UPt4Ge12 is metallic, so its forbidden gap is 0 eV. The forbidden gap of V3Pt is 0 eV, as it is metallic. For PtZr, the forbidden gap is zero. SrPt2Bi2 has a forbidden gap of 0 eV. It is a metal. YPt2B2C is a metallic conductor, and has no forbidden gap. Another example is Cs2PtI6, with a forbidden gap of about 1.3 eV.